Experimental results

- BaTiO2.55H0.45 (P63/mmc, 6-layer polytype, 295 K): unit cell (experimental) a = 5.766 Å, c = 14.071 Å
- Ta (P-421m, 295 K): unit cell (experimental) a = 10.211 Å, c = 5.306 Å, 18.44 Å³ per atom
- CaYAlO4 (I4/mmm): unit cell (experimental) a = 3.643 Å, c = 11.871 Å
- Ca0.3La1.25Ba1.45Cu3O6.4 (P4/mmm, tetragonal 123-type cuprate): unit cell (experimental) a = 3.891 Å, c = 11.797 Å
- Na4Mo3C3Se4N3O10 (P-1, 110 K): unit cell (experimental) 20.45 Å³ per atom
- RbSb (P212121): unit cell (experimental) a = 7.315 Å, b = 7.197 Å, c = 12.815 Å
- AsPd2 (Cmc21): unit cell (experimental) a = 3.245 Å, b = 16.844 Å, c = 6.576 Å
- Li4.37Ga0.89Sn0.24Se4 (P-3m1, doped, trigonal layered, 296 K): unit cell (experimental) a = 8.363 Å, c = 6.553 Å